Ni0.5Zn0.5Fe2O4 exhibits a band gap of approximately 2.02 eV.

What is the band gap of U3Ni3Sn4? It has none, as it is a metal.

For Cu0.75Ni0.25, the band gap is zero.

NiAl has no band gap: it is a metal.

The band gap of Ni2Si is 0 eV, as it is metallic.

YNi2B2C is metallic, so its band gap is 0 eV.

For Cu2NiSnSe4, the band gap is about 1.1 eV.

The band gap of LiNiO2 is 0.4 eV.

For NdNiO3, Eg = 0.2 eV.

La2NiO4 is a wide-gap material with a band gap of about 4.0 eV.